The energy gap is 2.54 eV for CsHgYSe3, 0 eV for Rh2Y3, 1.14 eV for diyttrium trichloride (Y2Cl3), 1.28 eV for yttrium manganite (YMnO3), 2.2 eV for Y2Ta2O5N2, 0 eV for yttrium sesquicarbide (Y2C3), 0 eV for YGeAu, 0 eV for Y2Rh3Sn5, 2.41 eV for CsZnYSe3 and 2.54 eV for CsCdYSe3.